Ce₃PdIn₁₁ has a band gap of 0 eV. It is a metal. BaPd(IO₃)₄ is a semiconductor with a band gap of about 1.97 eV. PdTh₂ has a band gap of 0 eV. It is a metal. LiPd₂Ge has a band gap of 0 eV. It is a metal.